For Cd0.877Zn0.123Te, the bandgap is 1.58 eV. Ag2GeTe3 has a bandgap of around 0.25 eV. For Tc3W2, the bandgap is zero. Tc is a metal (Eg = 0 eV). The bandgap of ScTc2 is 0 eV, as it is metallic. For Mo0.5Tc0.5, the bandgap is zero.